Experimental results

SrRuO3 (Pnma, a Vickers hardness, under 9.8 N, at room temperature, by indentation, on a sintered polycrystal) | experimental | hardness 10 GPa